SrNi2P2 is a metal ($E_g$ = 0 eV). The accepted value for the energy gap of KBiP2S6 is about 2.3 eV. $E_g$(In3As2P) = 0.7 eV. Ca2Cu6P5 has no energy gap: it is a metal.